Reported measurements

formula & method & unit cell \\
\hline
W0.96Mo0.04B2 (P63/mmc) & experiment & a = 2.987 Å, c = 13.897 Å \\
KPrO2 (R-3m) & experiment & a = 3.64 Å, c = 18.65 Å, 17.83 Å³ per atom \\
Ti3Sb (Pm-3n, 300 K) & experiment & a = 5.213 Å \\
BaSm2PdO5 (P4/mbm) & experiment & a = 6.667 Å, c = 5.88 Å, 14.52 Å³ per atom \\
BaMnF4 (Cmc21, 245 K) & experiment & a = 4.219 Å, b = 15.098 Å, c = 6.001 Å, 15.93 Å³ per atom \\
Bi2O3 (Pn-3m) & experiment & a = 5.525 Å, 16.87 Å³ per atom \\
HfFe6Ge6 (P6/mmm) & experiment & a = 5.016 Å, c = 8.038 Å, 13.47 Å³ per atom \\
BiH12C3S3N6Cl3 (P3, 299 K) & experiment & a = 13.593 Å, c = 7.141 Å, 13.60 Å³ per atom \\
FeTi2S4 (C2/m, powder) & experiment & c = 5.949 Å \\
BaBPF10 (P-62m, 200 K) & experiment & a = 10.225 Å, c = 6.154 Å \\
SrAu5 (P6/mmm) & experiment & a = 5.627 Å, c = 4.616 Å \\
YbIn5Ir (P4/mmm) & experiment & a = 4.62 Å, c = 7.402 Å, 22.57 Å³ per atom \\
Cs2U2W2O13 (P-1, 298 K) & experiment & 18.64 Å³ per atom \\
Eu2O3 (I213) & experiment & a = 10.86 Å, 16.01 Å³ per atom \\
CaNi(GeO3)2 (C2/c, powder, 1.4 K) & experiment & a = 10.115 Å, b = 8.942 Å, c = 5.414 Å \\
KCdB3O6 (C2/c, 298 K) & experiment & 12.95 Å³ per atom \\